Stannic selenide and Na3CuSnSe4 have forbidden gaps of 1.0 and 2.07 eV, respectively.

Gadolinium stannate (Eg = 4.9 eV) is a wide-gap material.

With a forbidden gap of around 0.95 eV, NaSnP is a semiconductor.

For Au5Sn, the forbidden gap is zero.

CsSnBr2.01Cl0.99 is a semiconductor. Its forbidden gap is about 2.1 eV.